Take the band gap of Ba2Si5N8 to be 4.43 eV. CuNbN2 is known to have a band gap of 1.3 eV. For Nb2N, the band gap is zero. C2H8CdI2N4S2's band gap is 3.83 eV. The band gap in Th3N4 amounts to around 1.7 eV. Sn3N4 is a semiconductor whose band gap is 1.55 eV. It takes around 1.95 eV to lift an electron across the band gap of BaSrTa2(NO2)2. VN0.80 is a metallic conductor, and has no band gap. ZnGeN2 is a wide-gap material whose band gap is around 3.3 eV. Consider Ni(CN)2, which has a band gap of approximately 2.0 eV.